CuY3GeS7 is a semiconductor. Its energy gap is 2.12 eV. BiCuOS0.5Se0.5 ($E_g$ = 0.89 eV) is a semiconductor. CuPbAsS3 is characterized by an energy gap of around 1.33 eV. For copper thiogallate (CuGaS2), $E_g$ = 2.43 eV.